The bandgap in La2MoO6 amounts to 3.65 eV.

LaTe is a metallic conductor, and has no bandgap.

What is the bandgap of LaMgNi4? It has none, as it is a metal.

The bandgap in LaGaS2O amounts to about 3.0 eV.

For LaCu6, the bandgap is zero.

LaRh3 has no bandgap: it is a metal.